| Material | E_g (eV) |
|---|---|
| LiCu3TiTe4 | 1.34 |
| Cu2BaGeS4 | 2.49 |
| Cu2OSeO3 | 2.5 |
| GaCuO2 (Pna21) | 1.47 |